Table 4. Band-gap energy of some solids
Material	E_g (eV)
V₃O₅	0.62
V₂O₅	2.24
Zn₃Pb₃TeV₂O₁₄	3.68
VAl₃	0
MoVC	0
Pb₅(VO₄)₃Cl	2.99